| Crystal | $E_g$ (eV) |
|---|---|
| lithium tungstate | 4.1 |
| Bi2Mo0.94W0.06O6 | 2.56 |
| Sr2WO5 | 4.0 |
| tungsten monoboride | 0 |
| Li4WO5 | 4.0 |
| LiLaMgWO6 | 3.7 |
| tungsten(IV) sulfide (WS2) | 1.35 |
| tungsten diphosphide (WP2) | 0 |
| Li2Co(WO4)2 | 2.96 |
| BiFeWO6 | 2.35 |